Laboratory data

In the laboratory, InAs (F-43m, zinc blende, heavy holes) shows a hole mass of 0.57 m_e. According to lab measurements, WS2 (P63/mmc, monolayer, single-layer 2H, 85 K) has a hole mass of 0.45 m_e. According to lab measurements, GaCuS2 (I-42d) has a hole mass of 0.69 m_e. According to lab measurements, SnSe (Pnma, orthorhombic Pnma (layered, black-phosphorus-like), 13 K) has a hole mass of 0.26 m_e.